The bandgap is 0.22 eV for bismuth monobromide, 0.2 eV for BiI0.3Br0.7, 3.0 eV for CsHgBr3 and 2.72 eV for CsPbBr1.5Cl1.5.